What is the band gap of copper tantalum sulfide? It is around 2.75 eV.

Cu2SrGeS4's band gap is 2.8 eV.

How wide is the band gap in Ba3In2O5Cu2S1.5Se0.5? It's approximately 1.65 eV.

For zirconium disulphide (ZrS2), the band gap is 1.68 eV.

It takes about 0.54 eV to lift an electron across the band gap of SnBi2S4.

NaB3P2S10 possesses a band gap of about 3.42 eV.

Li2TeS3 is known to have a band gap of 1.95 eV.

AgBi(PS3)2 possesses a band gap of about 1.7 eV.

It takes around 3.67 eV to lift an electron across the band gap of zinc sulfide (ZnS).

Take the band gap of tetraarsenic tetrasulfide (As4S4) to be 2.5 eV.